For SrP₂, $E_g$ = 1.3 eV.

The accepted value for the bandgap of Sr₂ZnTeO₆ is 4.14 eV.